Tl4SiSe4
Band gap: 1.7 eV

KAgPSe3
Band gap: 2.39 eV

ZnAl2Se4
Band gap: 3.5 eV

ReSeS
Band gap: 1.39 eV

GaSe0.7Te0.3
Band gap: 1.79 eV

Ga2.5As1.5Se1.5
Band gap: 1.6 eV

RbH3(SeO3)2
Band gap: 4.84 eV

Se0.5Te0.5
Band gap: 0.75 eV

CsPbPSe4
Band gap: 2.08 eV

Pb0.97Sn0.03Se
Band gap: 0.24 eV